Take the forbidden gap of Ag2GeTe3 to be around 0.25 eV.

What is the forbidden gap of CdAg2(PS3)2? It is 2.49 eV.

AgAs2La is a metal (E_g = 0 eV).

Take the forbidden gap of silver difluoride to be around 2.2 eV.